## Na2Tl2B10O17 (C2/c)
Experimental results
unit cell: 11.89 Å³ per atom

## In2HgS4 (Fd-3m)
Experimental results
unit cell: a = 10.812 Å, 22.57 Å³ per atom

## Sb2Cl2O2F11 (P21/c, 120 K)
Experimental results
unit cell: 16.44 Å³ per atom

## Sr5Sn2As6 (Pbam, 150 K)
Experimental results
unit cell: a = 12.482 Å, b = 14.137 Å, c = 4.244 Å, 28.80 Å³ per atom

## CeVO4 (I41/amd, powder, zircon)
Experimental results
unit cell: a = 7.399 Å, c = 6.482 Å

## S2N2 (P21/c, 143 K)
Experimental results
unit cell: a = 4.485 Å, b = 3.767 Å, c = 8.452 Å

## C17H13 (P-1, 293 K)
Experimental results
unit cell: 10.18 Å³ per atom

## CsMnCuS2 (I4/mmm)
Experimental results
unit cell: c = 14.147 Å